For MnCd4Te5, $E_g$ = 1.72 eV. Cd0.99Be0.01Te is characterized by a gap of about 1.53 eV. K2Cd3Te4 ($E_g$ = 2.26 eV) is a semiconductor. Another example is K6CdTe4, with a gap of approximately 2.51 eV. With a gap of about 3.67 eV, Li2TiTeO6 is a wide-gap material. The conduction band of iron ditelluride lies approximately 0.92 eV above its valence band. The valence and conduction bands of magnesium telluride (MgTe) are separated by 3.5 eV. The gap of Sr2CaTeO6 is 3.75 eV. The valence and conduction bands of Mo0.91W0.09Te2 are separated by 0.98 eV. Silver(I) telluride (Ag2Te) has a gap of 0.06 eV.